Laboratory data

H13C6SIN2 (P212121, 213 K) | measured | unit cell a = 8.92 Å, b = 10.54 Å, c = 11.06 Å, 11.3 Å³ per atom
Eu2MgSi2O7 (P-421m, powder, 295 K) | measured | unit cell a = 8.01 Å, c = 5.17 Å
As2W3C15O15 (P-1) | measured | unit cell 17.0 Å³ per atom
Ge0.8Sn0.2Sb2Te4 (R-3m) | measured | unit cell a = 4.26 Å, c = 41.22 Å